KBiP2S6 is characterized by a bandgap of about 2.3 eV.

For KCa2Nb3O10, Eg = 3.5 eV.

The conduction band of KTbSe4 lies 1.65 eV above its valence band.

KCu4S3 is metallic, so its bandgap is 0 eV.